Table 4. Band gap of some solids
Material	Eg (eV)
Hg0.316Cd0.684Se	1.03
cadmium chloride	6.4
SrCdGeS₄	2.6
Eu(CdSb)₂	0.52
Cd0.9716Zn0.0284Te	1.53
CdGa₄Sb₄Te	0.8